Bismuth monoiodide (BiI) possesses a band gap of approximately 0.14 eV. Take the band gap of silver(I) iodate (AgIO3) to be approximately 3.4 eV. Antimony telluroiodide (SbTeI) has a 1.28 eV band gap. With a band gap of around 1.43 eV, rubidium hexaiodotellurate (Rb2TeI6) is a semiconductor. The band gap in gallium iodate (Ga(IO3)3) amounts to 3.94 eV. The band gap of C24H66N6O3Bi3I17 is 1.59 eV. The conduction band of CsAu(IO3)4 lies about 2.6 eV above its valence band. Consider Tl4PbI6, which has a band gap of approximately 2.35 eV. For La3Ge2S8I, E_g = 3.1 eV. Potassium iodate has a band gap of 4.02 eV.